| Material | Band gap (eV) |
|---|---|
| GeV4S8 (F-43m) | 0.3 |
| Ge10Ir4Lu5 | 0 |